Experimental results

[experimental] Ag3SbS3 (R3c): Slope of the hexagonal lattice constant a with Sb content y in Ag3(As1-ySby)S3, per Sb atom per formula unit, from a linear fit across the series; positive means a grows with Sb, so replacing Sb by As shrinks a: value = 0.2019 A per Sb atom per formula unit